When Ba2YOsO6 (Fm-3m, powder, cubic ordered double perovskite, for Os, 3.5 K) is measured, the ordered moment is 1.6 μB. Researchers measured LiCrSi2O6 (P21/c, powder, monoclinic pyroxene, low-temperature, for Cr) and found that its ordered moment is 2.1 μB. When CeRhSi3 (I4mm, in a spin-density wave, by neutron diffraction, for Ce) is measured, the ordered moment is 0.12 μB. When Cu3Mo2O9 (P21/m, powder, monoclinic P2_1/m, for Cu, 1.6 K) is measured, the ordered moment is 0.57 μB. When Nd2Zr2O7 (Fd-3m, cubic pyrochlore, for Nd, 0.1 K) is measured, the ordered moment is 1.3 μB. Researchers measured Y2NiMnO6 (P21/c, powder, for Mn, 10 K) and found that its ordered moment is 3.1 μB. Researchers measured Li2Mn(SO4)2 (P21/c, powder, for Mn, 1.85 K) and found that its ordered moment is 4.6 μB. When MnF2 (P42/mnm, the spin part alone, by magnetic x-ray diffraction, for Mn) is measured, the ordered moment is 5 μB. Researchers measured Ce3Te4 (I-43d, at 1.5 K, by neutron diffraction, on a powder, for Ce) and found that its ordered moment is 0.66 μB. When CsCo2Se2 (I4/mmm, for Co, 10 K) is measured, the ordered moment is 0.77 μB. When CeRu2Al10 (Cmcm, for Ce) is measured, the ordered moment is 0.34 μB. Researchers measured RbFe(MoO4)2 (P-3, for Fe) and found that its ordered moment is 3.9 μB. When YbMnO3 (P63cm, powder, hexagonal, for Yb, 1.5 K) is measured, the ordered moment is 1.8 μB. Researchers measured NpFe2 (Fd-3m, polycrystal, for Np) and found that its ordered moment is 0.87 μB. When Gd(MnGe)2 (I4/mmm, polycrystal, for Mn, 5 K) is measured, the ordered moment is 2.1 μB. When NdGaO3 (Pnma, powder, for Nd) is measured, the ordered moment is 1.1 μB. When Ba2FeSi2O7 (P-421m, powder, tetragonal, for Fe) is measured, the ordered moment is 3 μB. When UGe2 (Cmmm, for U) is measured, the ordered moment is 1.4 μB. Researchers measured CoH (Fm-3m, powder, for Co) and found that its ordered moment is 1.3 μB. Researchers measured Ca3Ru2O7 (Cmc21, give or take 0.2, at 3.5 K, by neutron diffraction, on a single crystal, for Ru) and found that its ordered moment is 1.8 μB. Researchers measured Cd2Os2O7 (Fd-3m, powder, cubic pyrochlore, for Os) and found that its ordered moment is 0.59 μB. When Mn(IO3)2 (P21, powder, for Mn, 1.6 K) is measured, the ordered moment is 4.5 μB. Researchers measured DyIr2Si2 (I4/mmm, for Dy) and found that its ordered moment is 10 μB. When CrB2 (P6/mmm, hexagonal C32 (AlB2-type), for Cr) is measured, the ordered moment is 0.5 μB.